CeNbO4's band gap is 3.25 eV.

La3NbO7 exhibits a band gap of 3.9 eV.

FeNb4Se8 has a band gap of 0 eV. It is a metal.

Nb0.6Ru0.4 is metallic, so its band gap is 0 eV.